Th3As4
Band gap: 0.43 eV

LiZnAs
Band gap: 1.51 eV